Tb (P63/mmc): Critical uniaxial tensile stress along [0001] above which helical antiferromagnetic order in Tb is completely suppressed (tension positive) by measurement -> value 680 bar